| Material | Band gap (eV) |
|---|---|
| Eu3Ag2Ge2Se8 | 2.0 |
| palladium monoselenide | 0.2 |
| Cd4SiSe6 | 1.95 |
| Li3Ge3Se6 | 2.08 |
| MgSrSnSe4 | 1.8 |
| SnS1.62Se0.38 | 1.79 |
| AgPbBiSe3 | 0.48 |
| copper selenophosphate | 1.35 |
| Sr0.25Pb1.75GeSe4 | 1.45 |
| CdGa2S2Se2 | 2.67 |